| Crystal | Band gap (eV) |
|---|---|
| ZrGeTe | 0 |
| TlInTe2 | 0.86 |
| Cd(InTe2)2 | 1.15 |
| RuTe2 | 0.25 |
| Cu2Te | 1.04 |
| PtBiTe | 0 |
| Pd1.5Te2 | 0 |
| Zn3Ga2Te6 | 1.53 |
| LaCuOTe | 2.31 |
| Te2I | 0.69 |